Table 4. Band gap of some solids
Material	E_g (eV)
Lu2NiMnO6	1.56
dimanganese boride	0